Laboratory data

formula	plasma energy (lab-measured) [eV]
Sr2RuO4 (I4/mmm, in the basal plane, the total of two Drude terms, at 290 K, by reflectivity and ellipsometry, on a single crystal)	3.4
Mo (Im-3m, 295 K)	7.2
Al (Fm-3m, by fitting optical data)	12
Nb3SiTe6 (Pnma, along a, at 300 K, by infrared spectroscopy, on a single crystal)	1.2
MnSi (P213)	2.3